La5Si3
Bandgap: 0 eV

CeRhAl4Si2
Bandgap: 0 eV